ScP
Bandgap: 1.1 eV

Ba2ScSbO6
Bandgap: 4.2 eV

Sc5Si3
Bandgap: 0 eV

GdScS3
Bandgap: 2.1 eV

ZnSc2S2.8Se1.2
Bandgap: 1.83 eV

B12Sc
Bandgap: 0 eV

ScCuCa0.01O2
Bandgap: 3.91 eV

ScCu
Bandgap: 0 eV

KSc(SeO3)2
Bandgap: 5.4 eV

ScNbO4
Bandgap: 4.8 eV